When CsAuI3 (I4/mmm, powder, optical absorption edge) is measured, the band gap is 1.06 eV.